Consider CaMg1.42Zn0.58N2, which has a bandgap of 2.8 eV.

It takes 2.7 eV to lift an electron across the bandgap of Sr2CaMoO6.

Ca3Fe2Cl2O5 (Eg = 2.08 eV) is a semiconductor.

The accepted value for the bandgap of Ca4Bi6O13 is 2.82 eV.

The bandgap is 1.6 eV in Ca2ZnN2, against 1.19 eV in Li3CaMnN3.